Going from Cs₄CuSb₂Cl₁₂ to Cs2SnCl5.77Br0.23, the band gap rises from 1.0 eV to 4.63 eV.

The accepted value for the band gap of Nb₃Cl₈ is around 1.12 eV.

Consider Ba₃FeS₄Cl, which has a band gap of about 1.65 eV.

The valence and conduction bands of CsCl are separated by 8.3 eV.

For CsSnCl₃, $E_g$ = 2.8 eV.

The band gap of Nb₂CCl₂ is 0 eV, as it is metallic.

Cs₂NaFeCl₆'s band gap is 2.07 eV.

KClO₄ has a wider band gap (6.0 eV) than BiTeCl (0.7 eV).